LaZn11 has no forbidden gap: it is a metal. For Cd0.9432Zn0.0568Te, $E_g$ = 1.55 eV. Cd0.9716Zn0.0284Te is a semiconductor. Its forbidden gap is 1.53 eV. The conduction band of ZnGa2Se4 lies 2.2 eV above its valence band. What is the forbidden gap of Ba2ZnTeO6? It is approximately 3.52 eV. NdZnAsO exhibits a forbidden gap of approximately 1.9 eV.